NaYbSe₂ possesses a band gap of 1.9 eV. YbAlB₄ has no band gap: it is a metal. With a band gap of around 2.5 eV, ZnYb₂S₄ is a semiconductor. For Yb(MnSb)₂, $E_g$ = 0.4 eV. Yb₂Ni₁₂As₇ is a metal, with no band gap. Diytterbium trisulfide (Yb₂S₃) is a semiconductor whose band gap is around 2.38 eV.